The gap of CsPbBr1.8Cl1.2 is 2.53 eV. The gap is 3.5 eV in CsTi0.5W1.5O6, against 3.06 eV in CsCdAuS₂. What is the gap of Cs₃AuP₂Se₈? It is 2.24 eV. Cs2Sn0.25Ti0.75Br6 is a semiconductor with a gap of about 1.81 eV. Eg(CsGdZnS₃) = 3.7 eV.